Experimental results

compound, source, unit cell
Rb2SeO4 (Pnma), lab-measured, "a = 8.01 Å, b = 6.18 Å, c = 10.85 Å, 19.18 Å³ per atom"
CuH4(OF)2 (C2/m), lab-measured, "b = 7.397 Å, c = 3.301 Å"
USnPt (F-43m), lab-measured, a = 6.611 Å
"Ca10(PO4)6(OH)2 (P63/m, powder, hexagonal apatite)", lab-measured, "a = 9.425 Å, c = 6.876 Å"
HgAg4Ge2S7 (Cc), lab-measured, "a = 17.455 Å, b = 6.809 Å, c = 10.534 Å"
"InAs0.6P0.4 (F-43m, 300 K)", lab-measured, a = 5.987 Å
"C7H6O8S (P-1, 200 K)", lab-measured, 11.44 Å³ per atom
Cs2CuClBr3 (Pnma), lab-measured, "a = 10.115 Å, b = 7.868 Å, c = 12.818 Å"